| Crystal | Forbidden gap (eV) |
|---|---|
| Bi0.6Sb1.4Te3 | 0.18 |
| NaSb | 0.82 |
| RbSb | 0.88 |
| BiSbYO4Cl | 2.35 |
| In0.14Ga0.86Sb | 0.55 |
| HoNi0.92Sb | 0.15 |
| CrSbSe3 | 0.7 |
| NaSbS2 | 1.73 |
| Ca5Sb2(NH)2 | 1.88 |
| GaAs0.5Sb0.5 | 0.81 |